Experimental results

Experiments find that KMgBi (P4/nmm, calorimetric) has a Debye temperature of 212 K.

Experiment gives TlBi2 (P6/mmm, ceramic, hexagonal AlB2-type, calorimetric) a Debye temperature of 104 K.

Experiment gives Mg3Sb1.4925Bi0.4975Te0.01 (P-3m1, calorimetric) a Debye temperature of 216 K.

Experiments find that CdTe (F-43m, elastic) has a Debye temperature of 158 K.

Experiments find that NaCl (Fm-3m, elastic) has a Debye temperature of 321.2 K.

Experiment gives BaCeO3 (Pnma, polycrystal, calorimetric) a Debye temperature of 365 K.

Experiments find that LuNi2B2C (I4/mmm, calorimetric) has a Debye temperature of 360 K.

Experiment gives TiSe2 (P-3m1, ceramic, hexagonal layered, charge density wave state, calorimetric) a Debye temperature of 244 K.